What is the bandgap of SrFe4As12? It has none, as it is a metal. For LaFe4Sb12, the bandgap is zero.